Laboratory data

When KNaNb2O6 (Amm2, 99% dense, 295 K) is measured, the electronic permittivity is 4.8.

Researchers measured TbMnO3 (Pnma, orthorhombic perovskite, along c) and found that its electronic permittivity is 5.4.

When ZnCr2Se4 (Fd-3m, cubic normal spinel, 295 K) is measured, the electronic permittivity is 8.

Researchers measured HgS (P3221, along c) and found that its electronic permittivity is 8.4.